For KCu3S2, $E_g$ = 1.46 eV.

How wide is the band gap in BaSr2Sc2Cu2S2O5? It's around 3.21 eV.

It takes about 1.23 eV to lift an electron across the band gap of CuGaTe2.

It takes about 2.44 eV to lift an electron across the band gap of CsCuPSe3.

CuCrO2's band gap is 3.2 eV.

For Cu2CdSiS4, $E_g$ = 2.45 eV.

The accepted value for the band gap of CuCo2O4 is around 1.38 eV.

Going from Cu2.07Zn1.06Ge0.86Si0.10Se4 to NaCu2O2, the band gap rises from 1.36 eV to 2.25 eV.

Take the band gap of CuAuSe4 to be about 0.52 eV.